Hg₃Te₂UCl₆ is a semiconductor. Its band gap is about 2.6 eV. LiCl is an insulator whose band gap is 9.4 eV. KClO₃ is an insulator whose band gap is about 8.0 eV. The valence and conduction bands of NbCl₅ are separated by approximately 2.7 eV.